Table 8. Gap of some solids
Material	E_g (eV)
Nb₂Sn₂O₇	2.3
NbP	0
Nb₃Pb	0
NbAgSe₂O₇	3.12